K₁₀Zn₄Ge₄S₁₇ is characterized by a band gap of approximately 3.34 eV. The accepted value for the band gap of K₃Ta₂AsS₁₁ is about 2.21 eV. The conduction band of KP₁₅ lies 1.8 eV above its valence band. For KOs₂O₆, the band gap is zero. CaKFe₄As₄ has no band gap: it is a metal. KAgCdS₂ has a band gap of approximately 1.92 eV.